It takes about 4.13 eV to lift an electron across the bandgap of HgSO₄.

It takes 2.6 eV to lift an electron across the bandgap of Hg₃Te₂UCl₆.